Measured properties

As measured, C9H4S2 (P21/c, 296 K) is found to have a unit cell of 12.0 Å³ per atom.
ScCoGa (P63/mmc) was studied experimentally, and its unit cell equals a = 5.14 Å.
As measured, La3Ga4Cl (I4/mcm, 293 K) is found to have a unit cell of a = 8.2 Å, c = 11.36 Å, 23.9 Å³ per atom.
BaPtP (P213, powder, cubic LaIrSi-type, 300 K) was studied experimentally, and its unit cell equals a = 6.53 Å.
C10H7N3S2 (P21/m) was studied experimentally, and its unit cell equals 11.9 Å³ per atom.
As measured, C10H24Cl4CuN4S2 (P-1, 293 K) is found to have a unit cell of 10.7 Å³ per atom.
Ba2N (R-3m, 293 K) was studied experimentally, and its unit cell equals a = 4.03 Å, c = 22.43 Å, 35.0 Å³ per atom.
As measured, Ba4Co(ReO6)2 (R-3m, powder, 295 K) is found to have a unit cell of a = 5.72 Å, c = 27.77 Å.
As measured, NaH5C3SN2O4 (P21/c, 298 K) is found to have a unit cell of 10.5 Å³ per atom.
Cs2Ni3S4 (Fmmm) was studied experimentally, and its unit cell equals c = 14.51 Å.
As measured, Sr2P2O7 (Pna21) is found to have a unit cell of a = 8.87 Å, b = 13.27 Å, c = 5.39 Å, 14.4 Å³ per atom.
LaBaCoNbO6 (Fm-3m) was studied experimentally, and its unit cell equals a = 8.07 Å.
Sr2LiSiO4H (P21/m, powder, monoclinic, Sr2LiSiO4F type) was studied experimentally, and its unit cell equals a = 6.58 Å.
Dy3CoGaS7 (P63, powder) was studied experimentally, and its unit cell equals c = 6.07 Å.
LiFePO4 (Pnma, powder) was studied experimentally, and its unit cell equals a = 10.33 Å, b = 6 Å, c = 4.69 Å.
As measured, Bi2Al4O9 (Pbam) is found to have a unit cell of a = 7.72 Å, b = 8.11 Å, c = 5.7 Å.